Table 9. Band gap of some solids
Material	$E_g$ (eV)
KSbP2S6	2.9
LaPd2Sb2	0
RuSb2Te	1.2
Ca5Sb2(NH)2	1.88
cobalt antimony sulfide	0.69
RuSbTe	0.5
Sm2Mn3Sb4S12	1.5
Cs3Sb0.48Bi1.52Cl9	2.88
SrOs4Sb12	0
cesium antimony bromide (Cs3Sb2Br9)	2.36